It takes 7.56 eV to lift an electron across the bandgap of LiBO2. V4O7 is known to have a bandgap of about 0.15 eV. For Bi4Cl3IO4, the bandgap is 2.24 eV. BiOBr0.375I0.625's bandgap is 1.76 eV. What is the bandgap of Mg2YVO6? It is 2.9 eV. What is the bandgap of KIO3? It is 4.02 eV.